Hf3Si2 (P4/mbm, polycrystal): Solubility limit of Al substituting for Si in Hf3Si2 at 600 °C, in atomic percent of all atoms (7 at.% is about Hf3Si1.65Al0.35) by measurement -> value 7 at.% Al
HfGe2 (Cmcm, polycrystal): Solubility limit of Al in ZrSi2-type HfGe2 at 600 °C: the greatest Al content of the substitutional solid solution (Al in place of Ge), in per cent of all atoms; 9 at.% is about HfAl0.27Ge1.73. The Ge site that Al takes is not stated by measurement -> value 9 at.% Al